NbTe₂ has no band gap: it is a metal.

K₆CdTe₄ exhibits a band gap of 2.51 eV.